The band gap of CoTiO3 is around 2.25 eV. ZnFe4CoO8 has a band gap of 1.31 eV. Co3Si is a metal (Eg = 0 eV). For BaCo2As2, the band gap is zero. Another example is CoPS, with a band gap of 0.4 eV. Another example is Co(IO3)2, with a band gap of around 3.7 eV.